Reported measurements

[experimental] LaCu3Ru4O12 (Im-3, polycrystal, calorimetric): Debye temperature = 480 K
[experimental] Y2CoGa8 (P4/mmm, tetragonal, calorimetric): Debye temperature = 349 K
[experimental] Nb3Al (Pm-3n, calorimetric): Debye temperature = 272 K
[experimental] SnGa6Te10 (P3121, polycrystal, 97% dense, elastic): Debye temperature = 170.7 K